KYbSiS4 ($E_g$ = 2.34 eV) is a semiconductor.

The band gap in BiYWO6 amounts to 2.71 eV.

Consider Cu3YSe3, which has a band gap of 0.88 eV.

Yttrium monosulfide (YS) has a band gap of 0 eV. It is a metal.

The band gap of Cu3YTe3 (0.72 eV) is narrower than that of barium yttrium tantalate (4.6 eV).